| compound | unit cell, measured |
|---|---|
| Li0.9Sc0.9Zr0.1O2 (I41/amd) | a = 4.18 Å, c = 9.419 Å |
| Na3YBr6 (P21/c, powder, monoclinic, P21/c setting) | a = 7.17 Å, b = 7.67 Å, c = 12.84 Å |
| Pd (Fm-3m, nanostructure) | a = 3.885 Å |
| C5H5O2 (P21/c, 293 K) | 10.31 Å³ per atom |
| UZn4P2H6O15 (Pbcn, 293 K) | a = 8.882 Å, b = 6.611 Å, c = 19.569 Å, 10.26 Å³ per atom |
| Eu2Pt2In (C2/c) | a = 10.172 Å |
| Sr4Mn3Cl2O8 (I4/mmm) | a = 3.862 Å, c = 32.28 Å, 14.16 Å³ per atom |
| TcC2NCl2O3 (Cc, 293 K) | 18.65 Å³ per atom |
| NaB6Cl6 (Pa-3, 5 K) | a = 12.469 Å, 18.64 Å³ per atom |
| C7H11CdCl2N2O (P-1, 293 K) | 11.87 Å³ per atom |
| K3Ta3Si2O13 (P-62m) | a = 9.066 Å, c = 7.873 Å, 13.34 Å³ per atom |
| Zn0.52Cd0.48S (P63mc) | a = 3.955 Å, c = 6.464 Å |
| LiVO3 (C2/c, powder) | a = 10.155 Å, b = 8.421 Å, c = 5.881 Å |
| Ta3B4 (Immm) | a = 3.133 Å |
| Li2CuSn (F-43m, powder) | a = 6.279 Å |
| TbTiGe (P4/nmm) | a = 4.059 Å, c = 7.673 Å, 21.07 Å³ per atom |
| GdNiSn4 (C2/m, 297.64 K) | a = 8.74 Å, b = 8.824 Å, c = 14.334 Å |
| Sn0.975Pd1.986Au0.039 (Pnma) | a = 5.632 Å, b = 4.31 Å, c = 8.095 Å |
| TiFeH1.94 (Cmmm) | a = 6.233 Å |
| H5C2N5 (P21/c, 293 K) | 8.71 Å³ per atom |
| NdB6 (Pm-3m, 260 K) | a = 4.126 Å |
| Sc2CCl2 (P-3m1) | a = 3.4 Å, c = 8.858 Å |
| H5ClO6 (Pna21, 150 K) | a = 7.905 Å, b = 10.544 Å, c = 5.951 Å, 10.33 Å³ per atom |
| AsS (P21/c, 293 K) | 25.11 Å³ per atom |